Consider V2O5, which has a band gap of about 2.24 eV. For Be3Al2Si6O18, E_g = 8.9 eV. LaHfO2N possesses a band gap of 3.35 eV. Sr2PbO4 exhibits a band gap of about 1.75 eV.